Tl2Mo6Se6
Gap: 0 eV

strontium monoselenide (SrSe)
Gap: 3.81 eV

antimony selenobromide (SbSeBr)
Gap: 1.84 eV

KBiSe2 (alloy)
Gap: 0.84 eV